SrSe possesses a band gap of about 3.81 eV.

It takes 1.66 eV to lift an electron across the band gap of Tl0.9In0.9Sn0.1Se2.

Pb0.88Ge0.12Se is characterized by a band gap of 0.28 eV.

Cu₂ZnSnSe₄ is a semiconductor whose band gap is about 1.0 eV.

The valence and conduction bands of La₂Co₂Se₂O₃ are separated by approximately 1.4 eV.

SnSe0.8Te0.2 is a semiconductor with a band gap of around 0.6 eV.